Yttrium monosilicate exhibits a band gap of 6.69 eV.

$E_g$(diyttrium trichloride (Y₂Cl₃)) = 1.14 eV.

Consider xenon (Xe), which has a band gap of approximately 9.3 eV.

Tungsten monophosphide has no band gap: it is a metal.

Strontium nickel tungstate has a band gap of 3.17 eV.

CuBi(WO₄)₂ possesses a band gap of 1.8 eV.